Bi1.5Sb0.5Te1.7Se1.3
Band gap: 0.24 eV

CeSbSe2O
Band gap: 0.6 eV

SbI3(S8)3
Band gap: 2.52 eV

GaAs0.2Sb0.8
Band gap: 0.68 eV

sodium antimonide (Na3Sb)
Band gap: 1.1 eV

Sb0.4Bi0.6SeI
Band gap: 1.34 eV